Task: give the experimental result for TiSe2 (P-3c1, film, 2 layers, ARPES, 10 K).
Answer: band gap 0.1 eV

Task: give the experimental result for InSb0.209P0.791 (F-43m, optical absorption (Reihlen 1990 data, 10 K).
Answer: band gap 0.9 eV